| Crystal | $E_g$ (eV) |
|---|---|
| InPS₄ | 3.44 |
| Mo₆I₂S₆ | 0 |
| BaPrCuS₃ | 2.1 |
| Rb₂Sn₄S₉ | 2.56 |
| La5Cu6.33O4S7 | 2.0 |
| WS₂ | 1.35 |